Table 7. Bandgap of some solids
Material	$E_g$ (eV)
Ce₆Si₄S₁₇	2.56
GaS0.37Se0.63	2.24
CdHgC₄(SN)₄	3.27
SrTb₂S₄	2.88
BaHf0.64Zr0.36S3	1.96
CsAgTeS₃	2.4
Li₂TeS₃	1.95
Zn0.05Cd0.95S	2.48
Rh₂S₃	0.8
CsInSn₂S₆	2.47